Some typical values of the energy gap are 0 eV for B₄LuRu₄ and 3.3 eV for Ba₂CdTeO₆.